Experimental results

In the laboratory, Na3HS2O8 (P21/c, 294 K) shows a unit cell of 12.9 Å³ per atom.

According to lab measurements, AgC6O3NH6S (P21/c, 293 K) has a unit cell of 10.6 Å³ per atom.

In the laboratory, Y2Si2O7 (P-1) shows a unit cell of 11.9 Å³ per atom.

According to lab measurements, Gd2GeO5 (P21/c, powder, 295 K) has a unit cell of a = 9.33 Å, b = 7.1 Å, c = 6.84 Å.

In the laboratory, C3H4ON4 (P21/c, 298 K) shows a unit cell of 9.5 Å³ per atom.

In the laboratory, LiV2O5 (Pnma) shows a unit cell of a = 9.7 Å, b = 3.61 Å, c = 10.66 Å, 11.7 Å³ per atom.

In the laboratory, RbFeSe2O7 (R-3m) shows a unit cell of a = 5.34 Å, c = 41.21 Å, 15.4 Å³ per atom.

According to lab measurements, ScYNdGdH10 (Fm-3m, FCC solid solution hydride (gamma)) has a unit cell of a = 5.3 Å.

According to lab measurements, K3AsSe3 (P213) has a unit cell of a = 9.71 Å.

According to lab measurements, LiV2O4 (Fd-3m, normal cubic spinel, 193 K) has a unit cell of a = 8.24 Å.

According to lab measurements, Ba2Mg(BO3)2 (R-3m) has a unit cell of a = 5.34 Å, c = 16.52 Å.

According to lab measurements, GdCuAs2 (P4/nmm, powder) has a unit cell of c = 9.94 Å.

In the laboratory, C5H3ClN2O2 (P1, 100 K) shows a unit cell of a = 3.76 Å, b = 5.86 Å, c = 7.02 Å.

In the laboratory, CeNi4.5Ga0.5 (P6/mmm) shows a unit cell of a = 4.91 Å, c = 4.04 Å.

According to lab measurements, Al3Zr0.87Sc0.13 (I4/mmm) has a unit cell of a = 4.01 Å, c = 17.26 Å.

In the laboratory, ZnP2H24C4N4Cl4O6 (P21/c, 293 K) shows a unit cell of 9.3 Å³ per atom.

According to lab measurements, PrFeSb3 (Pbcm, 298 K) has a unit cell of a = 12.75 Å, b = 6.17 Å, c = 12.16 Å, 23.9 Å³ per atom.

According to lab measurements, K3BiS3 (P213, 298 K) has a unit cell of a = 9.45 Å, 30.1 Å³ per atom.

According to lab measurements, LiH4C4IO5 (P21/c, 295 K) has a unit cell of 13.0 Å³ per atom.

In the laboratory, PH10C3NOF6 (P21/c, 293 K) shows a unit cell of 9.1 Å³ per atom.

According to lab measurements, Ba3Cd2As4 (C2/m, 296 K) has a unit cell of 29.6 Å³ per atom.

According to lab measurements, K5ThP3S12 (P21/c, 163 K) has a unit cell of 26.4 Å³ per atom.

According to lab measurements, Sr2La(FeO3)3 (R-3c, 295 K) has a unit cell of a = 5.49 Å, c = 13.41 Å.

In the laboratory, CrMnFeCoNi (Fm-3m, 295 K) shows a unit cell of a = 3.6 Å.